It takes 2.38 eV to lift an electron across the forbidden gap of MgEr2S4. The forbidden gap is 2.42 eV in RbEr2AsS7, against 1.8 eV in CdEr2S4. ErPd2Sn has no forbidden gap: it is a metal. The accepted value for the forbidden gap of ErV2BiO8 is 2.63 eV. The forbidden gap of ErMo6Se8 is 0 eV, as it is metallic.